CsBiGeS4
Forbidden gap: 2.28 eV

NaIn5S8
Forbidden gap: 2.4 eV

diboron trisulfide (B2S3)
Forbidden gap: 3.7 eV

KSrPS4
Forbidden gap: 3.92 eV

CaFeOS
Forbidden gap: 1.43 eV

Cu3NbS3.2Se0.8
Forbidden gap: 2.43 eV

RbTaGeS5
Forbidden gap: 1.92 eV

Cs2TiAg2S4
Forbidden gap: 2.44 eV

osmium disulfide (OsS2)
Forbidden gap: 2.0 eV

CdLa2S4
Forbidden gap: 2.6 eV